K₂SnAs₂S₆ is a semiconductor whose bandgap is 1.89 eV. Cu₃TbS₃ ($E_g$ = 1.62 eV) is a semiconductor. How wide is the bandgap in LaBS₃? It's about 3.18 eV. SrCdGeS₄ is characterized by a bandgap of 2.6 eV. What is the bandgap of Li₂CdSiS₄? It is 3.76 eV. With a bandgap of 2.2 eV, CsCuS₆ is a semiconductor. With a bandgap of about 1.5 eV, CuSbS₂ is a semiconductor. Li₄SnS₄ is a wide-gap material. Its bandgap is approximately 3.54 eV. $E_g$(Cu2GeS1.8Se1.2) = 1.43 eV. The bandgap of SrGe₂O₃S₂ is around 3.73 eV.